| Compound | Eg (eV) |
|---|---|
| calcium magnesium nitride (CaMg2N2) | 3.2 |
| Mg2In | 0 |
| magnesium dititanate | 3.6 |
| Mg(ScSe2)2 | 2.3 |